| Crystal | Eg (eV) |
|---|---|
| Mn3Pt | 0 |
| sodium manganese(II) phosphate | 5.18 |
| Lu2NiMnO6 | 1.56 |
| Mn3P | 0 |
| lanthanum manganese oxide | 1.1 |
| manganous fluoride (MnF2) | 9.0 |
| Mn2Ga | 0 |
| ytterbium manganite | 1.35 |
| manganese monoarsenide | 0 |
| Zn0.25Mn0.75Ga2Se4 | 2.52 |